What is the forbidden gap of RbTb2CuSe4? It is around 1.62 eV. BaTa2V2O11 is known to have a forbidden gap of around 2.36 eV.